The conduction band of EuZrS3 lies around 1.09 eV above its valence band. For RhZr2, the band gap is zero. Zr2.86N3.52O0.48 exhibits a band gap of 1.75 eV. ZrRhSi is a metal, with no band gap. For BaZr0.9999Bi0.0001O3, Eg = 4.9 eV. The valence and conduction bands of Ba4Hf1.056Zr2.944S12 are separated by 1.88 eV. NiZr has a band gap of 0 eV. It is a metal. Bi2Zr2O7 is a semiconductor with a band gap of 2.27 eV. For ZrS3, Eg = 2.1 eV. With a band gap of 2.81 eV, Ti0.95Zr0.05O2 is a semiconductor.